Table 5. Band gap of some solids
Material	E_g (eV)
KBa2SnS4Cl	2.3
BaZr0.5Sn0.5O3	4.2